Sn4Se3S
Band gap: 0.94 eV

HgEuSnS4
Band gap: 2.14 eV

Ag8SnSe6
Band gap: 0.82 eV

Nb2SnC
Band gap: 0 eV

Cu2MgSnS4
Band gap: 1.6 eV

Li2HgSnSe4
Band gap: 1.93 eV

CdSnP2
Band gap: 1.17 eV

CsSnBr0.99Cl2.01
Band gap: 2.42 eV

Li2MgSnSe4
Band gap: 2.62 eV

CuSnCrS4
Band gap: 0.9 eV